BaBiTe3
Band gap: 0.26 eV

BaV2SeO8
Band gap: 2.13 eV

barium zirconium oxide (BaZrO3)
Band gap: 5.3 eV

Ba2Mn2Sb2O
Band gap: 0.59 eV

Ba2Mg(BO2)6
Band gap: 6.97 eV

Ba3N
Band gap: 0 eV